Ag₂Nb₄O₁₁ (Eg = 3.1 eV) is a wide-gap material.

For europium orthoniobate, Eg = 4.73 eV.

Nb₂Sn₂O₇ exhibits a band gap of around 2.3 eV.

For Nb₃Pb, the band gap is zero.